[lab-measured] MoO3 (Pnma, 293 K): unit cell = a = 13.85 Å, b = 3.7 Å, c = 3.96 Å, 12.7 Å³ per atom
[lab-measured] In0.922Ag0.092Pd0.986 (Pm-3m): unit cell = a = 3.24 Å
[lab-measured] Co2P2O7 (P21/c, 293 K): unit cell = 10.7 Å³ per atom
[lab-measured] TaAlCo2 (Fm-3m): unit cell = a = 5.93 Å
[lab-measured] PrSeF (P4/nmm): unit cell = a = 4.05 Å, c = 7.13 Å
[lab-measured] Ba2U(PO5)2 (P-1, 293 K): unit cell = a = 6.77 Å, b = 8.63 Å, c = 9.03 Å
[lab-measured] W2CoB2 (Immm): unit cell = a = 3.18 Å
[lab-measured] Ba3Y3EuO9 (R3, powder): unit cell = a = 6.12 Å, c = 25.28 Å
[lab-measured] Na2WO4 (Fd-3m, ceramic, cubic spinel, 300 K): unit cell = a = 9.12 Å
[lab-measured] RbAu (Pm-3m, 293 K): unit cell = a = 4.1 Å, 34.4 Å³ per atom
[lab-measured] NdCoAsO (P4/nmm, polycrystal): unit cell = a = 3.96 Å, c = 8.28 Å
[lab-measured] Al3Sc0.79Y0.21 (Pm-3m): unit cell = a = 4.14 Å
[lab-measured] ZnH6C4N3F (R-3c, 293 K): unit cell = a = 18.87 Å, c = 9.79 Å, 11.2 Å³ per atom
[lab-measured] GaSe (R3m, 3-layer polytype): unit cell = a = 3.75 Å, c = 23.92 Å
[lab-measured] Mg54Ag17 (Immm): unit cell = a = 14.21 Å, b = 14.24 Å, c = 14.66 Å, 20.9 Å³ per atom
[lab-measured] UN2 (Fm-3m): unit cell = a = 5.31 Å, 12.5 Å³ per atom